AuAl₂ has no band gap: it is a metal.

The band gap of Nb₄AlC₃ is 0 eV, as it is metallic.

E_g(Y₃Sc₂Al₃O₁₂) = 6.0 eV.

For AlOs, the band gap is zero.

Ca₃Al₂Ge₃O₁₂ is known to have a band gap of 6.0 eV.

The band gap of Ta₄AlC₃ is 0 eV, as it is metallic.

Another example is (Al0.17Ga0.83)2O3, with a band gap of 4.98 eV.

How wide is the band gap in Al0.25Ga0.25In0.5P? It's 2.25 eV.

HfNi₂Al is a metal (E_g = 0 eV).

Al₃Nb is a metal (E_g = 0 eV).